| Crystal | Band gap (eV) |
|---|---|
| Nb2SnO6 | 2.3 |
| NaSnP | 0.95 |
| Ge0.946Sn0.054 | 0.61 |
| CsInSnS4 | 2.92 |
| SnWO4 (α) | 1.7 |
| Na2SrSnS4 | 3.12 |